Ru₇B₃ is a metallic conductor, and has no forbidden gap. Another example is CuBS₂, with a forbidden gap of 3.61 eV.